The gap of Ni3Si is 0 eV, as it is metallic.

Ni3Sn has no gap: it is a metal.

Ne is an insulator whose gap is approximately 21.58 eV.

Nd is metallic, so its gap is 0 eV.